Reported measurements

When Fe2O3 (R-3c, powder, hematite (corundum type)) is measured, the unit cell is a = 5.03 Å, c = 13.73 Å.
When Ca0.98Nd1.02CoO4 (I4/mmm) is measured, the unit cell is a = 3.74 Å, c = 11.94 Å.
When Tm10RuAl3 (P63/mmc) is measured, the unit cell is a = 9.36 Å, c = 9.43 Å.
When In6Se7 (P21/m) is measured, the unit cell is b = 4.06 Å.
When Ti2.5Ta2.5AlC4 (P63/mmc, powder, M5AX4 MAX phase, hexagonal, M-site solid solution) is measured, the unit cell is c = 28.85 Å.
When RuRh4 (Fm-3m) is measured, the unit cell is a = 3.8 Å.
When CeMnAsO (P4/nmm) is measured, the unit cell is a = 4.09 Å, c = 8.96 Å.
Researchers measured CrMo2S4 (Cc) and found that its unit cell is 16.1 Å³ per atom.